Table 2. Bandgap of some solids
Material	Eg (eV)
Cu1.95Zn1.1Sn0.96Se4	1.01
In0.8Ga1.2HgSe4	1.89
SnS1.2Se0.8	1.71
In0.4Ga1.6HgSe4	1.99
Al0.66In1.34Se3	2.2
Mg2GeSe4	2.02
GeSe	1.16
TlGaSnSe4	1.95
Tb4Ti(SeO)4	0.33
LaSe	0